Another example is ErV₂BiO₈, with a band gap of about 2.63 eV.

Consider ytterbium ferrite (YbFeO₃), which has a band gap of around 2.1 eV.

Bismuth silicon oxide (Bi₁₂SiO₂₀)'s band gap is 3.25 eV.

Niobium(II) oxide has a band gap of 0 eV. It is a metal.

Consider Ba0.4Sr0.6Nb2O6, which has a band gap of 3.35 eV.

Eg(CsH₃(SeO₃)₂) = 4.77 eV.

For LiNb0.3Ta0.7O3, the band gap is about 4.09 eV.

The conduction band of chromium(III) oxychloride (CrOCl) lies 2.8 eV above its valence band.

The band gap is 2.94 eV in barium indate, against 2.06 eV in strontium iron niobate (Sr₂FeNbO₆).